Laboratory data

When UNiGeH (P63/mmc, powder, 300 K) is measured, the linear thermal expansion coefficient is 12 10⁻⁶/K.